AuSb2
Band gap: 0 eV

HgSb4S8
Band gap: 1.68 eV

LaSb
Band gap: 0 eV

LaVSb3
Band gap: 0 eV

Sn2SbSe2I3
Band gap: 1.22 eV

ScPdSi
Band gap: 0 eV

ScPO4
Band gap: 7.2 eV

CeScO3
Band gap: 2.91 eV

AgScO2
Band gap: 3.8 eV

PtSc
Band gap: 0 eV